Laboratory data

- BaF2 (Fm-3m, from the absorption and Stokes shift): Ce3+ emission energy (measured) 4.1 eV
- LaN5Si3 (P212121, from the absorption and Stokes shift): Ce3+ emission energy (measured) 3 eV